PdH is metallic, so its band gap is 0 eV. Eg(EuH2) = 1.85 eV. The band gap in C18H42Bi2I9N3 amounts to approximately 2.02 eV. How wide is the band gap in Mn3As2H26S8N10? It's 2.46 eV. LaH2 is a metallic conductor, and has no band gap. For C5H6IN3O2, Eg = 2.53 eV. MnAs3H4S6N and C8H6Cl2N2 have band gaps of 2.08 and 3.8 eV, respectively. How wide is the band gap in K3GeS3(OH)(H2O)? It's about 3.7 eV. For C8H22N2O20, Eg = 4.01 eV.